## TiIr (P4/mmm)
Experimental results
unit cell: a = 2.95 Å, c = 3.5 Å, 15.2 Å³ per atom

## Al2Cu0.8Zn0.2O4 (Fd-3m)
Experimental results
unit cell: a = 8.09 Å

## CaMnGe (P4/nmm)
Experimental results
unit cell: a = 4.24 Å, c = 7.2 Å, 21.5 Å³ per atom

## CuNbN2 (R-3m, powder)
Experimental results
unit cell: a = 3.14 Å, c = 17.39 Å

## Y2Mn2O7 (Fd-3m)
Experimental results
unit cell: a = 9.91 Å

## CsSO3 (P63mc)
Experimental results
unit cell: a = 6.36 Å, c = 11.54 Å, 20.2 Å³ per atom

## SrLiSbS3 (P21/c, 296 K)
Experimental results
unit cell: 24.2 Å³ per atom

## DyNiAl (P-62m, 300 K)
Experimental results
unit cell: a = 7 Å, c = 3.85 Å

## Y3Al2Ni6 (Im-3m)
Experimental results
unit cell: a = 8.91 Å, 16.1 Å³ per atom

## BaFeCuF7 (Cc)
Experimental results
unit cell: 13.2 Å³ per atom

## NbPO5 (P4/n)
Experimental results
unit cell: a = 6.39 Å, c = 4.1 Å, 12.0 Å³ per atom

## KInW2O8 (P-3c1)
Experimental results
unit cell: a = 5.79 Å, c = 14.52 Å, 17.6 Å³ per atom

## Mn3GaC (Pm-3m, polycrystal)
Experimental results
unit cell: a = 3.89 Å

## CuH4C4(NCl)2 (C2/m)
Experimental results
unit cell: a = 11.97 Å, b = 6.85 Å, c = 3.7 Å

## H11C4SNO3 (P21/c, 180 K)
Experimental results
unit cell: 8.6 Å³ per atom

## LiNbIn0.005O3 (R3c)
Experimental results
unit cell: a = 5.15 Å, c = 13.87 Å